InTe is a narrow-gap material with a gap of about 0.22 eV. The accepted value for the gap of HfS1.81Te0.19 is around 0.88 eV.